Reported measurements

Y (Im-3m): Lattice constant a (the middle axis) of the Fddd phase of yttrium (oF16, 16 atoms per cell), measured under 102 GPa | experimental | value 4.859 A
FeSe (P4/nmm, nanostructure): Room-temperature lattice constant a of FeSe in the hexagonal NiAs-type P63/mmc form instead of the tetragonal one, made by ball milling | experimental | value 3.6503 A
AlNi3 (Pm-3m, polycrystal, 297 K): Re-Ni nearest-neighbour bond length around Re in Ni3Al with 2 at.% Re, at 297 K, fitted with Re on the Al site (12 Ni neighbours; the EXAFS alone does not exclude the Ni site). The nearest-neighbour distance in pure Ni3Al is 2.526 A | experimental | value 2.5 A
C (P63/mmc, film, 1 layer): Al–C distance projected onto the sheet plane (not the full bond length, as the Al sits out of plane) for a single Al atom replacing one C atom, three-coordinated, in free-standing monolayer graphene; uncertainty ±0.05 Å | experimental | value 1.65 A
BaTiO3 (Pm-3m, 300 K): Distance (±0.02 Å) from a Zr atom to a Ti atom in the adjoining octahedron in cubic BaTi1-xZrxO3, the same with 25%, 30% and 35% of the Ti replaced by Zr | experimental | value 4.07 A
NiO (R-3m, film): Cubic (rock-salt cell) lattice constant of an annealed NiO film with 2.4 at.% Nb (about 4.8% of the cations); larger than the 4.1665 A of the undoped film made alike | experimental | value 4.1775 A
La (Im-3m, 300 K): Lattice constant c of La at 300 K in the P63/mmc double hexagonal close-packed form (ABAC stacking, four close-packed layers per cell), which replaces the high-temperature bcc form on cooling by way of fcc. It is the hexagonal phase's own value, not a difference | experimental | value 12.171 A
Bi2TeSe2 (R-3m, powder): Lattice constant c (hexagonal axes) of rhombohedral Bi2Se2Te compressed to 3.4 GPa | experimental | value 28.308 A
LaNiO2 (P4/mmm): Lattice constant c under a hydrostatic pressure of 6.0 GPa (down from 3.360 A at 0.3 GPa) | experimental | value 3.318 A
Y (Im-3m, powder, 300 K): Lattice constant b (the middle axis) of the Fddd phase of yttrium (oF16, 16 atoms per cell), measured under 138 GPa at 300 K | experimental | value 4.656 A
La2O3 (Ia-3, powder): Lattice constant c of La2O3 in the hexagonal A-type phase (P-3m1, one formula unit per cell), the stable alternative to the cubic Ia-3 phase | experimental | value 6.1361 A
CdSe (P63mc, film, 2 K): Wavelength of the band-to-band (type II) photoluminescence peak at 2 K of a wurtzite (0001) CdS/CdSe superlattice with 7 Å of CdS and 7 Å of CdSe per period (about 2 planes each); a longer wavelength means a smaller gap | experimental | value 6800 A
ZrSiO4 (I41/amd): Ti-O bond length around dilute Ti replacing Si on the tetrahedral site of zircon, in crystals grown at 1.0 GPa and 1400 C (the length itself, not a change) | experimental | value 1.788 A
BiI (C2/m, 302 K): Lattice constant b (chain axis) of beta-Bi4I4 (C2/m, single-layer stacking) at 302 K; 0.009 A longer than the 4.4142 A of the same crystal as alpha-Bi4I4 (C2/m, double-layer stacking) at 135 K, thermal expansion included | experimental | value 4.4229 A
LiZn (Fd-3m): Spread (largest minus smallest, unsigned) of the cubic lattice constant among the alloys measured across the continuous NaTl-type Li(Zn,Ga) solid solution between LiZn and LiGa. Replacing Zn by Ga leaves a almost unchanged, between 6.2101 and 6.2144 A, with no clear trend in composition | experimental | value 0.0043 A
BN (P-6m2, film, 1 layer): Distance between neighbouring N atoms around an isolated Si atom substituting for B in monolayer h-BN; increased from 2.51 A in the undoped sheet | experimental | value 2.74 A